ZnSe (F-43m, film): Photon energy of the bound-exciton emission line that appears when carbon is incorporated in epitaxial ZnSe and dominates its near-band-edge low-temperature photoluminescence (an absolute line position, not a gap shift; carbon's lattice site and amount are not given) by measurement -> value 2.792 eV
InP (F-43m): Tetragonal shear deformation potential b of the InP valence-band top, which sets the heavy-hole/light-hole splitting under (001) biaxial strain as 2|b(e_zz - e_xx)| to first order (tensile strain positive; negative b puts the light-hole band on top under in-plane tension) by measurement -> value -2 eV
InAs (F-43m, surface, (001) face, zinc blende, 300 K): work function change: iodine-saturated (1x1) surface minus clean In-rich (4x2)/c(8x2) surface by measurement -> value 0.9 eV
GaN (P63mc, wurtzite, 300 K): downward bowing b of the excitonic direct gap of AlxGa1-xN, 0<x<0.3 by measurement -> value 0.53 eV
GaP (F-43m): Depth of the acceptor level (V3+/V2+, charge 0/-) of dilute vanadium on the Ga site in GaP, measured downward from the conduction-band minimum (positive means inside the gap: Ec - 0.58 eV) by measurement -> value 0.58 eV
UO3 (P212121, film): Indirect optical band gap of alpha-UO3 (the polymorph conventionally described as P-3m1), measured on an epitaxial film. This is the gap of the alpha phase itself, not a difference from the P212121 high-pressure phase, which was not measured by measurement -> value 2.26 eV
ZnSnP2 (I-42d, powder): Band gap (the value itself, not a shift) of nearly ordered chalcopyrite ZnSnP2 with few paired Zn-on-Sn and Sn-on-Zn antisites: long-range order parameter 0.94, Zn on 1.6% of Sn sites by Rietveld refinement; the gap falls as antisites increase, to 1.37 eV at order parameter 0.54 by measurement -> value 1.6 eV
SiC (P63mc, 4-layer polytype): Height above the valence-band edge of the upper group of oxygen-related donor levels in O-implanted 4H-SiC, lower end of a 2.99-3.03 eV range that varies with dose and anneal; dilute O, with O on a C site proposed as the centre's core by measurement -> value 2.99 eV
InP (F-43m): Energy of the Hf-related deep level HfA in dilute Hf-doped n-type InP, relative to the conduction band edge (negative means below it); the authors' candidate for isolated substitutional Hf by measurement -> value -0.51 eV
CsI (Pm-3m): Formation enthalpy of one Schottky pair (one I vacancy plus one Cs vacancy) in CsI, assuming Schottky defects predominate; positive means it costs energy by measurement -> value 1.9 eV
ZnTe (F-43m, 4.2 K): Photon energy of the no-phonon line of the internal d-d emission 4T2(F) to 4T1(F) of neutral substitutional V2+ (d3) on the Zn site in ZnTe at 4.2 K (a transition within the dopant, not the band gap); nominally 1000-7000 ppm V by measurement -> value 0.503 eV
InP (F-43m, 10 K): Onset of the Fe3+ to Fe2+(5E) photoionisation absorption of dilute Fe in InP at about 10 K, i.e. the optical height of the Fe2+/Fe3+ acceptor level above the valence-band maximum (positive = above the valence band) by measurement -> value 0.78 eV
Cu (Fm-3m, surface, (111) face, fcc): work function difference, bare Cu(111) minus graphene-covered Cu(111) by measurement -> value 0.9 eV
KCl (Fm-3m, 8 K): Photon energy of the first peak in the excitation spectrum of Cs-impurity core-valence luminescence in K0.70Cs0.30Cl (30% of K replaced by Cs) at 8 K: excitation out of the Cs 5p core level, which lies below the Cl 3p valence band; this is not the band gap by measurement -> value 15.3 eV
GaAsBi (F-43m, zincblende alloy, 20 K): linear coefficient of Bi-induced gap reduction, eV per unit Bi mole fraction (not quadratic bowing) by measurement -> value 7.3 eV
Si (Fd-3m): Activation energy Q for diffusion of dilute, electrically active Mo in silicon, in D = 0.26 exp(-Q/kT) cm2/s by measurement -> value 2.2 eV
EuO (Fm-3m): Thermal activation energy of conduction above 130 K (paramagnetic) in Eu-rich EuO, ascribed to electrons freed from O-vacancy donors; it equals the donor's depth below the conduction band or half of it, and falls to zero in the ferromagnetic state by measurement -> value 0.285 eV
GaP (F-43m): Ionisation energy of the shallow Mg acceptor on the Ga site in GaP (level above the valence-band maximum), dilute doping by measurement -> value 0.0599 eV
InN (P63mc, wurtzite, 295 K): bowing of the direct gap over the entire composition range by measurement -> value 1.43 eV
LiTaO3 (R3c): Activation energy of Li self-diffusion in congruent (Li-deficient) LiTaO3, 150-800 °C, identified with the migration barrier of a Li vacancy (not its formation energy); one Arrhenius law fits both LiTaO3 and LiNbO3 within error by measurement -> value 1.35 eV
In3S4 (Fd-3m, powder): Approximate onset photon energy of the sub-gap absorption step that V adds to cubic spinel α-In2S3 (In-deficient In3S4) at an atomic ratio V:In = 0.093, below the main edge at about 2.1 eV; assigned to transitions from filled V 3d levels to the conduction band by measurement -> value 1.6 eV
InSb (F-43m, 12 K): Position of the lowest gold acceptor level in InSb, measured upward from the valence-band top (positive = inside the gap), at low gold concentration; derived from the gold-related emission line at 0.193 eV at 12 K by measurement -> value 0.043 eV
GeSe (Pnma, 100 K): Photon energy of the near-band-edge exciton peak in the photoconductivity of GeSe crystals doped with 0.5 at.% Bi (nominal), at 100 K; it is weaker but unshifted from the 1.32 eV of undoped crystals. The authors place Bi on Ge sites, not Se sites by measurement -> value 1.32 eV
KBr (Fm-3m): Photon energy at the peak of the alpha absorption band in KBr: the exciton bound next to an isolated empty Br vacancy (charge +1), lying below the perfect crystal's first exciton, at low temperature by measurement -> value 6.14 eV